Cs2MgSn3Se8 has a 1.92 eV band gap. For Mg0.457Mn0.543SiN2, E_g = 3.6 eV. LaMgZn2 is a metallic conductor, and has no band gap. CeMg3 is a metal (E_g = 0 eV). Sr2Mg(BO3)2 is an insulator. Its band gap is 7.21 eV. Calcium magnesium nitride is a wide-gap material whose band gap is around 3.2 eV. Magnesium tin nitride is characterized by a band gap of 2.3 eV. Mg3Sb1.1Bi0.9 possesses a band gap of around 0.24 eV. E_g(MgDy2S4) = 2.38 eV. MgY2S4 exhibits a band gap of approximately 2.38 eV.